| Crystal | Bandgap (eV) |
|---|---|
| GeRh | 0 |
| Al2Ru | 0.3 |
| RuSb2 | 0.3 |
| RuGe | 0.15 |
| LaRu2P2 | 0 |
| URu2Si2 | 0 |